Na2SrSnS4
Band-gap energy: 3.12 eV

SrP2
Band-gap energy: 1.3 eV

Sr2Sb2Se3O2
Band-gap energy: 1.72 eV

SrY2O4
Band-gap energy: 6.1 eV

Sr(RuO3)2
Band-gap energy: 0.4 eV

SrPbO3
Band-gap energy: 1.76 eV

SrZnSnSe4
Band-gap energy: 2.14 eV

SrCdSiS4
Band-gap energy: 3.61 eV

Sr2YNbO6
Band-gap energy: 3.9 eV

Sr2FeGe2S6O
Band-gap energy: 2.24 eV